Laboratory data

Task: give the experimental result for KV3P4O17 (P212121).
Answer: unit cell a = 7.87 Å, b = 10.01 Å, c = 16.27 Å, 12.8 Å³ per atom

Task: give the experimental result for CaTiN2 (Pmmn, 293 K).
Answer: unit cell a = 3.61 Å

Task: give the experimental result for Al0.2Ga0.8PO4 (C2221).
Answer: unit cell a = 7 Å, b = 6.98 Å, c = 6.89 Å

Task: give the experimental result for Ba2TiS4 (Pnma).
Answer: unit cell a = 9.06 Å, b = 6.85 Å, c = 12.3 Å, 27.3 Å³ per atom

Task: give the experimental result for FePH3C4O4 (Cc, 123 K).
Answer: unit cell 14.1 Å³ per atom

Q: What unit cell has been measured for Rb2CrO4 (Pnma)?
A: a = 8 Å, b = 6.3 Å, c = 10.72 Å, 19.3 Å³ per atom.

Task: give the experimental result for CdTe (F-43m, film).
Answer: unit cell a = 6.49 Å

Task: give the experimental result for MgCr2O4 (Fd-3m, powder, cubic spinel).
Answer: unit cell a = 8.33 Å

Task: give the experimental result for C12H14N6Ni (P-1, 293 K).
Answer: unit cell 10.3 Å³ per atom

Task: give the experimental result for C3H5AuClN (P21/m, 203 K).
Answer: unit cell a = 4.46 Å, b = 6.3 Å, c = 10.06 Å

Q: What unit cell has been measured for Ta0.027Pt0.973 (Fm-3m)?
A: a = 3.93 Å.

Task: give the experimental result for Mn (I-43m).
Answer: unit cell a = 8.91 Å, 12.2 Å³ per atom